Measured properties

- LaPtCd (P-62m, powder): unit cell (experimental) c = 4.12 Å